{"formula": "Lu4CdNi (F-43m, powder)", "source": "measured", "unit cell": "a = 13.22 Å"}
{"formula": "Pb2CrO5 (C2/m, powder)", "source": "measured", "unit cell": "a = 14.02 Å, b = 5.68 Å, c = 7.14 Å"}
{"formula": "SrFeAsF (P4/nmm, powder, tetragonal ZrCuSiAs-type, 300 K)", "source": "measured", "unit cell": "a = 4 Å, c = 8.97 Å"}
{"formula": "ErMg (Pm-3m)", "source": "measured", "unit cell": "a = 3.76 Å, 26.5 Å³ per atom"}
{"formula": "Mo2H7C6NO9 (P21/c, 293 K)", "source": "measured", "unit cell": "11.2 Å³ per atom"}
{"formula": "Li1.94In1.53Ag0.53 (F-43m)", "source": "measured", "unit cell": "a = 6.69 Å"}
{"formula": "C5H6N2O5 (P-1, 298 K)", "source": "measured", "unit cell": "a = 5.9 Å, b = 6.93 Å, c = 9.59 Å"}
{"formula": "UGeTe (I4/mmm, powder)", "source": "measured", "unit cell": "c = 17.6 Å"}
{"formula": "YCo5 (P6/mmm)", "source": "measured", "unit cell": "a = 4.94 Å, c = 3.98 Å"}
{"formula": "KInP2S7 (C2)", "source": "measured", "unit cell": "24.7 Å³ per atom"}
{"formula": "C8H8CuF6N4Si (P4/mmm, 298 K)", "source": "measured", "unit cell": "a = 6.92 Å, c = 7.91 Å, 13.5 Å³ per atom"}
{"formula": "Fe2.84Al0.08O4 (Fd-3m)", "source": "measured", "unit cell": "a = 8.39 Å"}
{"formula": "Na5Gd(WO4)4 (I41/a, 300 K)", "source": "measured", "unit cell": "a = 11.48 Å, c = 11.38 Å"}
{"formula": "As2Se3 (C2/m, powder)", "source": "measured", "unit cell": "a = 13.37 Å, b = 3.73 Å, c = 9.31 Å"}
{"formula": "CaAgAs (P-62m, powder, hexagonal ordered-Fe2P type, 300 K)", "source": "measured", "unit cell": "a = 7.21 Å, c = 4.27 Å"}
{"formula": "Ba2Mg3Al (P63/mmc, 293 K)", "source": "measured", "unit cell": "a = 6.29 Å, c = 20.61 Å, 29.4 Å³ per atom"}
{"formula": "C13H8S (P21/c, 173 K)", "source": "measured", "unit cell": "10.4 Å³ per atom"}
{"formula": "EuAsO4 (I41/amd, 295 K)", "source": "measured", "unit cell": "a = 7.16 Å, c = 6.38 Å, 13.6 Å³ per atom"}
{"formula": "YRh (Pm-3m)", "source": "measured", "unit cell": "a = 3.41 Å, 19.8 Å³ per atom"}
{"formula": "CeLiGe2 (Pnma, 200 K)", "source": "measured", "unit cell": "b = 3.97 Å"}
{"formula": "K4H10C8O13 (C2, 135 K)", "source": "measured", "unit cell": "11.0 Å³ per atom"}
{"formula": "CuBiTeO (P4/nmm, powder)", "source": "measured", "unit cell": "a = 4.04 Å, c = 9.53 Å"}
{"formula": "AsH15C3N2O5 (P21/c, 293 K)", "source": "measured", "unit cell": "8.6 Å³ per atom"}
{"formula": "LuIr2 (Fd-3m)", "source": "measured", "unit cell": "a = 7.45 Å, 17.2 Å³ per atom"}